Thulium monotelluride (TmTe) has a 0.3 eV band gap. Thulium sesquisulfide possesses a band gap of 2.43 eV. Another example is Cs2Tl2Cl6, with a band gap of about 2.5 eV. Take the band gap of Tl2SnHgSe4 to be 1.26 eV. CuTlTe2 is a semiconductor with a band gap of 0.9 eV. Thallium tetrathiophosphate (Tl3PS4) is a semiconductor whose band gap is approximately 2.2 eV. How wide is the band gap in dithallium tritelluride (Tl2Te3)? It's approximately 0.7 eV. TlPb2Br3I2 is a semiconductor. Its band gap is 2.53 eV. PtTl2 is a metal, with no band gap. AgTlS2 possesses a band gap of 1.1 eV.